compound, source, value [1]
"Fe (Im-3m, 295 K): Elastic (Zener) anisotropy ratio 2c44/(c11-c12) of bcc Fe with 11.3 at.% Be at room temperature (1 would be isotropic)", measured, 3.55
"SnSe (Pnma, powder, alpha-SnSe, GeS type, orthorhombic Pnma): B0' from Davis-Gordon EOS fit to measured P-V data, V0 fixed", measured, 8.04
"C (P63/mmc, monolayer, graphene monolayer): dimensionless shear deformation potential beta of the E2g phonon (G peak splitting per shear strain e_ll-e_tt, over zero-strain frequency)", measured, 0.99
"GaSb (F-43m): Factor by which the electron mobility of n-type GaSb is lower in the X valleys (the conduction-band edge near 50 kbar) than in the Gamma valley (the edge at zero pressure), mu_Gamma/mu_X, from a three-valley fit to resistivity measured to 50 kbar; printed as the inverse ratio, 1/32", measured, 32
"AsI3 (R-3, powder, 295 K): Fractional coordinate z of As (hexagonal axes) under a pressure of 101.6 kbar at room temperature; it falls from 0.2001 at ambient pressure as As moves towards the centre of its iodine octahedron", measured, 0.1676
"SiO2 (P3121, 873 K): Isotropic Poisson ratio (Hill average) of quartz after heating changes it from the trigonal low form (P3121/P3221) to the hexagonal high form (beta, P6222/P6422), at 600 °C. An absolute value, not a difference; up from a mean 0.084 for low quartz at room temperature", measured, 0.198
"Nb (Im-3m, polycrystal, 295 K): ratio of a polycrystal's electrical resistance at a nearly hydrostatic pressure of 10,000 kgf/cm2 (0.98 GPa) to that at 1 atm, at room temperature, not corrected for the change of the sample's dimensions", measured, 0.986
"TiC (Fm-3m, powder): Pressure derivative dK/dP of the isothermal bulk modulus of the cubic phase at 300 K, in an equation of state with K0 = 235 GPa (positive: stiffens under compression; no uncertainty given)", measured, 6.5
"Zn(CN)2 (Pn-3m, powder, cubic, head-to-tail disordered cyanide, 150 K): B0' at zero pressure, third-order Birch-Murnaghan", measured, -7
"CuSe (P63/mmc, powder): Pressure derivative of the bulk modulus, K0' = dK/dP (+/- 0.5; positive means stiffening under compression), of klockmannite CuSe, from a third-order Birch-Murnaghan fit (K0 = 96.9 GPa) to room-temperature volume compression up to 52 GPa", measured, 4.1
"LiBr (Fm-3m): F centre in LiBr (Br vacancy holding one electron): lattice-relaxation energy released in the optically excited state divided by the F-band absorption energy; a positive ratio, uncertain by about 5%, where values above about 0.25 go with quenched luminescence", measured, 0.358
"Pt (Fm-3m, film, 100 nm): Gauge factor (ΔR/R)/ε of 100 nm Pt film gauges used in wafer flexure: relative change in electrical resistance per unit in-plane strain, including the change in dimensions; positive means that resistance rises under tension (5% spread between gauges)", measured, 6.24
"Te2Pd (P-3m1, powder, 295 K): Pressure derivative of the bulk modulus, dB/dP at zero pressure (B0 = 59 GPa), from a Birch-Murnaghan fit to room-temperature compression below 8 GPa in helium; positive means stiffening under pressure (uncertainty 0.2)", measured, 7
"TaC (Fm-3m, polycrystal, 295 K): Mean Grüneisen parameter of the long-wavelength (zone-centre) acoustic phonons, -dln(frequency)/dln(volume), from ultrasonic wave speeds under hydrostatic pressure up to 0.2 GPa at room temperature; positive means the acoustic phonons stiffen on compression (optical modes not included)", measured, 1.22
"Sb (R-3m, powder, 295 K): Positional parameter z of Sb at site 6c (0,0,z), hexagonal axes, under a hydrostatic pressure of 2.22 GPa; the value itself, with 0.25 the simple cubic limit", measured, 0.2362
"CdSiP2 (I-42d, along a): EPR g factor (absolute value, not a shift), magnetic field along a, of the one unpaired spin on an isolated neutral Cu acceptor replacing Cd in CdSiP2; trace Cu, at low temperature", measured, 2.067